With a forbidden gap of approximately 3.4 eV, KLaGeS₄ is a wide-gap material. Consider potassium calcium niobate, which has a forbidden gap of 3.5 eV.